With a band gap of 2.06 eV, Na8Sn2(Ge2S6)2 is a semiconductor.

For Na3InP2, Eg = 1.37 eV.